Measured properties

Task: give the experimental result for Cu2Zn0.99Sn1.01S1.68Se2.32 (I-4).
Answer: unit cell a = 5.6 Å, c = 11.16 Å

Task: give the experimental result for C7H7N2O2 (P-1, 298 K).
Answer: unit cell 9.9 Å³ per atom